What is the band gap of cerium dicarbide? It has none, as it is a metal. Lithium carbonate (Li2CO3) has a band gap of 7.5 eV. C22H14 (P-1)'s band gap is 1.78 eV. How wide is the band gap in Na2H3C3N3O4? It's 5.06 eV. V6C5 is a metallic conductor, and has no band gap. Cr23C6 has no band gap: it is a metal. It takes 8.0 eV to lift an electron across the band gap of benzene (C6H6). The accepted value for the band gap of KSrCO3F is 6.36 eV. Niobium tin carbide (Nb2SnC) is a metal (E_g = 0 eV). Na2FeH4C5(N2O)3 is characterized by a band gap of 2.45 eV.